| Material | E_g (eV) |
|---|---|
| BaTiS3 | 0.3 |
| LiCu3TiSe4 | 1.86 |
| GeIrTi | 0 |
| TiOF2 | 2.97 |